Table 3. Band gap of some solids
Material	E_g (eV)
CdGeP₂	1.8
CeCrGe₃	0